The band gap in BaCu₃GaS₄ amounts to 2.2 eV.

The accepted value for the band gap of Cu₂ZnSiTe₄ is about 1.47 eV.

Take the band gap of CuWO₄ to be about 2.3 eV.

Cu₃TaS₄ has a 2.75 eV band gap.

CuIn₅Se₈ exhibits a band gap of 1.32 eV.

CuAl0.5Ga0.5Se2 has a band gap of approximately 2.21 eV.